K2Hg3Sn2S8 is a semiconductor. Its forbidden gap is 2.4 eV. Hg2Na has a forbidden gap of 0 eV. It is a metal. CsHgGdSe3 is a semiconductor whose forbidden gap is approximately 2.54 eV. Cd0.277Hg0.723Te is a narrow-gap material. Its forbidden gap is 0.2 eV. SrHgSnS4 (Eg = 2.72 eV) is a semiconductor. CaHg has a forbidden gap of 0 eV. It is a metal. What is the forbidden gap of HgEuSnS4? It is approximately 2.14 eV. Hg3K is a metal (Eg = 0 eV). For TlHgCl3, the forbidden gap is around 2.74 eV. Cs2Hg6S7's forbidden gap is 1.63 eV.